compound & method & unit cell \\
\hline
Lu0.9Y0.1VO4 (I41/amd, 295 K) & experiment & a = 7.018 Å, c = 6.246 Å \\
Na3FePCO7 (P21/m) & experiment & 11.69 Å³ per atom \\